E_g(CsNdNb2O7) = 3.64 eV.

NdVO4 (zircon) (E_g = 3.72 eV) is a wide-gap material.

NdS is a metal, with no band gap.

Nd4Se3O4 is a semiconductor whose band gap is approximately 1.87 eV.